BaPb3 has a band gap of 0 eV. It is a metal. Eg(BaTi4O9) = 3.7 eV. The band gap of BaBiClO2 is 3.71 eV. BaSi2O2N2 is known to have a band gap of 6.6 eV.